The valence and conduction bands of PbSnS3 are separated by 1.05 eV. The band gap in SiSn2S4 amounts to about 2.0 eV. C16H22Br6F2N2Sn exhibits a band gap of 2.58 eV. The accepted value for the band gap of NaSn0.5Mn0.5S2 is approximately 0.7 eV. Take the band gap of Nb2Sn2O7 to be approximately 2.3 eV. What is the band gap of TlSn2I5? It is around 2.14 eV. The valence and conduction bands of Ga2GeSnSe6 are separated by 1.98 eV. Consider SnSe0.9Te0.1, which has a band gap of 0.76 eV. Another example is CsSn2Br5, with a band gap of approximately 3.3 eV. With a band gap of approximately 1.59 eV, copper manganese tin sulfide (Cu2MnSnS4) is a semiconductor.